Measured properties

EuTiTaO6 (Pnma, 96% dense) | measured | static permittivity 41.3
Sr2Nb2O7 (Cmc21, orthorhombic layered perovskite-related, n=4, along b, 300 K) | measured | static permittivity 46
SiO2 (P3221, in the basal plane) | measured | static permittivity 4.424
Ba5Nb3TaO15 (P-3m1, polycrystal, 90.4% dense) | measured | static permittivity 32.2
Al2Si2H4O9 (P1, powder) | measured | static permittivity 5.1
Nb2O5 (Pbam, film, orthorhombic) | measured | static permittivity 53.2
CaTiO3 (Pnma, 25 K) | measured | static permittivity 330
Ca4YB3O10 (Cm, along c) | measured | static permittivity 9.52